| Crystal | Energy gap (eV) |
|---|---|
| Cr2B5 | 0 |
| Ba2As1.25Sb0.75S5 | 1.82 |
| BaSn(PO4)2 | 3.65 |
| BaFe2S3 | 0.16 |
| BaAu2S2 | 2.49 |
| LiBaF3 | 9.8 |